CsSn₂Br₅ exhibits an energy gap of around 3.3 eV. Cs₂TiI₂Br₄ (Eg = 1.38 eV) is a semiconductor. TlPb₂Br₃I₂ has a 2.53 eV energy gap. What is the energy gap of Cs₃Sb₂Br₉? It is 2.36 eV.